For CuGaSe2, E_g = 1.68 eV.

SeTh has a bandgap of 0 eV. It is a metal.

What is the bandgap of Pd17Se15? It has none, as it is a metal.

The conduction band of ZrSe2 lies 1.2 eV above its valence band.

GaSe0.7Te0.3 has a wider bandgap (1.79 eV) than Pb0.97Ge0.03Se (0.25 eV).